Nb₂AsC is a metal, with no bandgap. Going from Ag₃AsO₄ to BAs, the bandgap rises from 1.55 eV to 1.82 eV. Pb₁₉As₂₆S₅₈ possesses a bandgap of approximately 1.59 eV.